The band gap of In3As2P is 0.7 eV. EuNi2P2 has no band gap: it is a metal.